The gap in Li2MgSnSe4 amounts to 2.62 eV. Li3N possesses a gap of around 2.2 eV. What is the gap of LiCdP? It is about 1.3 eV. Consider LiGaS2, which has a gap of 4.15 eV. The accepted value for the gap of LiCu3TiS4 is about 2.23 eV. What is the gap of LaMnO3? It is around 1.1 eV.